Experimental results

Experiment gives RbBr (Fm-3m, 298.15 K) a Grüneisen parameter of 1.37. Experiment gives Mo (Im-3m, 298 K) a Grüneisen parameter of 1.55. Experiment gives TeO2 (P43212, 295 K) a Grüneisen parameter of 0.9. Experiments find that LiF (Fm-3m, 298 K) has a Grüneisen parameter of 1.63. Experiments find that KBr (Fm-3m, 298.15 K) has a Grüneisen parameter of 1.68. Experiments find that Y (P63/mmc, 295 K) has a Grüneisen parameter of 1. Experiment gives Mg2SiO4 (Pnma, 300 K) a Grüneisen parameter of 1.29. Experiments find that La3Te4 (I-43d, 295 K) has a Grüneisen parameter of 1.76.